| Crystal | $E_g$ (eV) |
|---|---|
| TbV2BiO8 | 2.62 |
| CaTa4O11 | 4.4 |
| Bi5O7I | 2.59 |
| CeOs2 | 0 |
| OsP2 | 1.2 |
| NdOs4As12 | 0 |
| YbOs4Sb12 | 0 |
| OsNb3 | 0 |
| CeOs4P12 | 0.3 |
| OsMo | 0 |